Values from experiment

| formula | value [at.% P], lab-measured |
|---|---|
| Ni2P (P-62m, polycrystal): Greatest P content (greatest Ni deficiency) that Ni2P holds at 810 °C in equilibrium with Ni5P4, against 33.3 at.% P when stoichiometric; the measurement does not tell Ni vacancies from P antisites | 33.9 |